| Crystal | Eg (eV) |
|---|---|
| Ba3Sc2Cu2Se2O5 | 3.09 |
| Cu3AsS3 | 1.0 |
| Cu6GeWSe8 | 1.59 |
| CuSCN | 3.5 |
| EuCu2SnSe4 | 1.55 |
| LaCu5 | 0 |
| Cu3N | 1.75 |
| Cu2CeSe3 | 0.22 |
| KThCuS3 | 2.95 |
| Cu2ZnSn0.8Si0.2Se4 | 1.3 |